Some typical values of the energy gap are 0.5 eV for AgCrSe₂ and 2.35 eV for Cu₃TaSe₄.